Bandgap
- LiMn2O4: 1.2 eV
- Li2O2: 3.0 eV
- Li3Ge3Se6: 2.08 eV
- Li3Bi: 0.7 eV
- LiBa2GaS4: 3.54 eV
- Li3CaMnN3: 1.19 eV